For Sn0.97Ni0.03O2, the energy gap is 3.76 eV. BaSnS2 ($E_g$ = 2.4 eV) is a semiconductor.